Dicesium telluride exhibits a band gap of approximately 3.3 eV. Te2P2O9 possesses a band gap of 4.3 eV. Nickel ditelluride is a metal, with no band gap. It takes 2.0 eV to lift an electron across the band gap of MnZnTe2. Rubidium hexaiodotellurate(IV) exhibits a band gap of 1.43 eV. Take the band gap of Ag8GeTe6 to be approximately 0.43 eV. Tl2GeTe5 is a narrow-gap material whose band gap is about 0.17 eV. The band gap is 1.58 eV in Cd0.877Zn0.123Te, against 1.44 eV in CuGaSe0.75Te1.25. Sc6FeTe2 is a metal, with no band gap.